Some typical values of the band gap are 0 eV for W₃Si, 3.75 eV for Ba₂La₂Zn(WO₆)₂, 4.07 eV for NaLa(WO₄)₂, 1.97 eV for Cu₂WO₄, 3.5 eV for BaSrZnWO₆ and 3.9 eV for Ba₂WO₅.